Values from experiment

SiO2 (P42/mnm, 300 K): Decrease (positive means lower) of the 300 K pressure of the transition from rutile-type stishovite to CaCl2-type silica for each 0.01 Al per formula unit, from 55 GPa when undoped; linear up to about 0.06 Al, with about one H per three Al by measurement -> value 6.7 GPa per 0.01 Al per formula unit